The accepted value for the energy gap of Ga0.877In0.123As0.112Sb0.888 is 0.58 eV.

With an energy gap of approximately 2.16 eV, CsInTe₂ is a semiconductor.

What is the energy gap of Ba₃In₂Cu₂S₂O₅? It is around 1.77 eV.

Tl₂In₂SeS₃'s energy gap is about 2.19 eV.

The energy gap of Li₂In₂GeSe₆ is 2.3 eV.

For Hg₅In₂Te₈, Eg = 0.7 eV.